Values from experiment

| formula | elastic constant C66 [GPa], experimental |
|---|---|
| ZnWO4 (P2/c) | 24.93 |
| AlPO4 (P3221) | 28.4 |
| SiO2 (P3221, 296 K) | 39.88 |
| TeO2 (P41212, 303 K) | 65.8 |